Laboratory data

By experiment, one obtains for Mn0.9Co0.1NiGe (P63/mmc) a unit cell of a = 4.08 Å, c = 5.37 Å. By experiment, one obtains for Li13Sn5 (P-3m1) a unit cell of a = 4.7 Å, c = 17.12 Å, 18.2 Å³ per atom. By experiment, one obtains for C6H6O3N2F4 (P21, 150 K) a unit cell of 10.2 Å³ per atom. By experiment, one obtains for Pt3Tl2 (P63/mmc, powder, hexagonal Pt3Tl2 type, 300 K) a unit cell of a = 5.64 Å, c = 13.85 Å.